Table 4. Band gap of some solids
Material	$E_g$ (eV)
Sc3NiC4	0
Y2FeC4	0
NbC0.5	0
AgH3C4IN	2.92